It takes about 6.0 eV to lift an electron across the bandgap of LaScO3. Take the bandgap of SrPd3O4 to be 0.22 eV. H4Pb3C4Br4O4 is a wide-gap material. Its bandgap is about 3.71 eV. CrNbO4 possesses a bandgap of around 2.39 eV. E_g(Na3BiO4) = 2.61 eV. Take the bandgap of Be2SiO4 to be approximately 8.5 eV. It takes about 2.71 eV to lift an electron across the bandgap of Bi3SbO7. With a bandgap of around 2.7 eV, Ba2MgMoO6 is a semiconductor. With a bandgap of 3.5 eV, Na2Ti6O13 is a wide-gap material. ThO2 is an insulator with a bandgap of approximately 5.75 eV.